P (black) has a 0.3 eV band gap. It takes 1.23 eV to lift an electron across the band gap of TlBiP2Se6. The conduction band of ZnGeP2 lies about 2.2 eV above its valence band. V2PO5 (E_g = 0.48 eV) is a narrow-gap material. Co(SiP)3 is a semiconductor whose band gap is 1.46 eV. How wide is the band gap in InPS4? It's 3.44 eV. Consider KAgPSe3, which has a band gap of about 2.39 eV. For Rb2InP2S7, the band gap is 3.23 eV. The band gap of FeP2 is around 0.37 eV. Li3InP2 is a semiconductor with a band gap of approximately 1.99 eV.